Values from experiment

- SiO2 (P3121, in the basal plane, 313 K): Linear pressure slope of the thermal diffusivity (not conductivity) of alpha-quartz perpendicular to the c axis at 40 °C, below 30 kbar, from a zero-pressure value of 0.031 cm2/s; positive means that the diffusivity rises with pressure: value (lab-measured) 5.3 1e-4 cm2/s per kbar